Another example is KY(WO₄)₂, with a band gap of about 4.3 eV.

YPd₂Si₂ is metallic, so its band gap is 0 eV.